The accepted value for the band gap of Ca3Mn2O7 is 1.29 eV. $E_g$(MnF2) = 9.0 eV. MnCuSb is a metallic conductor, and has no band gap. Another example is Pr0.5Sr0.5MnO3, with a band gap of 0.3 eV. How wide is the band gap in MnAs3H4S6N? It's 2.08 eV. Mg0.375Mn0.625GeN2 ($E_g$ = 2.7 eV) is a semiconductor.